Another example is Cs2Sn2Br3I3, with a bandgap of 1.56 eV. E_g(CuGaSnSe4) = 1.42 eV. Take the bandgap of SnC2(SN)2 to be approximately 3.37 eV. Sn (white) is a metal, with no bandgap.